Reported measurements

composition & method & value [% of the pure Fe value] \\
\hline
Fe (Im-3m, 295 K): Tetragonal shear constant c' = (c11-c12)/2 of bcc Fe with 10 at.% Be as an approximate percentage of that of pure Fe, at room temperature (under 100: Be softens it) & experiment & 70 \\